Cu2EuGeS4 is a semiconductor with a bandgap of around 2.32 eV.

For Ge2Ir2La, the bandgap is zero.